For Mn5Si3, the gap is zero. Eg(erbium manganite) = 1.6 eV. Cd0.89Mn0.11Te is a semiconductor whose gap is around 1.75 eV. The gap of Mn2Al3 is 0 eV, as it is metallic.